The bandgap of ZrV2 is 0 eV, as it is metallic.

ZrAs is a metal, with no bandgap.

The valence and conduction bands of ZrSnS3 are separated by around 1.16 eV.

For Zr75Rh25, the bandgap is zero.